Table 7. Band gap of some solids
Material	E_g (eV)
RbHfCuS₃	1.7
HfGeTe₄	0.6
HfMo₂	0
HgMg₂	0
Hg₂TeBr₃	2.03
CsHgSbSe₃	1.65
Hg₄BiSe₂Cl₅	2.53
quicksilver (Hg)	0
CsHgGdSe₃	2.54
K₂Hg₃Sn₂S₈	2.4